Copper zinc silicon selenide (Cu2ZnSiSe4) is a semiconductor with an energy gap of 2.2 eV. Dicobalt silicide (Co2Si) is metallic, so its energy gap is 0 eV. LaPd2Si2 is metallic, so its energy gap is 0 eV. What is the energy gap of cerium disilicide? It has none, as it is a metal.